Cs4HgSe4HO0.5
Band gap: 1.7 eV

Cs2TeBr6
Band gap: 2.2 eV